{"formula": "Ba2MgSi2O7 (C2/c, as the absorption less the Stokes shift, from compiled spectroscopic data)", "source": "experimental", "Eu2+ emission energy [eV]": 2.47}